The band gap is 2.8 eV for NaIn0.9Fe0.1O2, 1.9 eV for FeOCl, 0.5 eV for LuFe2O4, 0.1 eV for FeS, 0.37 eV for FeP2, 0.05 eV for UFe4P12, 1.8 eV for GdFe2BiO6, 0.06 eV for FeSi, 1.55 eV for Cs2FeAgCl6 and 2.08 eV for FeNb2O6.